The valence and conduction bands of Ba₂FeSbS₅ are separated by around 0.95 eV.

Ba1.724H2.447Cl is a wide-gap material. Its band gap is 3.1 eV.